By experiment, one obtains for C11H6ClN3O2 (P-1, 293 K) a unit cell of 10.26 Å³ per atom.
By experiment, one obtains for HoHSe (P-6m2) a unit cell of c = 3.873 Å.
By experiment, one obtains for SnS (Pnma, orthorhombic layered, Pnma setting) a unit cell of b = 3.99 Å, c = 4.33 Å.
By experiment, one obtains for CeRh6Si4 (P-6m2) a unit cell of a = 6.985 Å.